E_g(Cu2.05Mn0.98Sn0.99Se4) = 1.21 eV. The energy gap in SnS0.1Se0.9 amounts to approximately 0.86 eV. Cu₂BaSnSe₃S (E_g = 1.55 eV) is a semiconductor. With an energy gap of 0.6 eV, AuSe is a semiconductor. Li₂MgSnSe₄ is a semiconductor whose energy gap is approximately 2.62 eV. Ta₂Se is a metallic conductor, and has no energy gap.